PbTb₂Te₄ is a narrow-gap material with a gap of about 0.49 eV. TbCrO₃ is characterized by a gap of 3.27 eV.